The band gap of Ca6Sb0.94Bi1.06N2 (1.1 eV) is narrower than that of Bi₂Mo₂O₉ (3.1 eV). BiCuTeO exhibits a band gap of 0.4 eV. What is the band gap of BiRu? It has none, as it is a metal. Bismuth silicon oxide (Bi₁₂SiO₂₀) possesses a band gap of 3.25 eV. Cs₂BiAgCl₆ is characterized by a band gap of about 2.77 eV.